BaTaO2N
Forbidden gap: 1.8 eV

Ba
Forbidden gap: 0 eV